Reported measurements

When TcO3F (P21/c, 158 K) is measured, the unit cell is 13.40 Å³ per atom.